Measured properties

U(CoGe)2 (I4/mmm): Curie temperature of UCu2Ge2, the end of the U(Co1-xCux)2Ge2 series with all Co replaced by Cu; ferromagnetic order of uranium moments along c, whereas Cu-free UCo2Ge2 is antiferromagnetic below 175 K by measurement -> value 107 K
CrTe (P63/mmc): Curie temperature of single-crystal CrTe, below which the Cr spins order ferromagnetically (parallel) by measurement -> value 340 K
MnSiN2 (Pna21, powder): Néel temperature of MnSiN2, below which the Mn spins order as a collinear G-type antiferromagnet (each Mn antiparallel to its nearest Mn neighbours, spins along c) by measurement -> value 443 K
Al(FeB)2 (Cmmm): Ferromagnetic Curie temperature of Mn-free Fe2AlB2, the reference for the Mn-substituted series by measurement -> value 275 K